Mg3Sb1.5Bi0.5 is a narrow-gap material. Its band gap is around 0.28 eV. Na₃Sb is a semiconductor with a band gap of approximately 1.1 eV.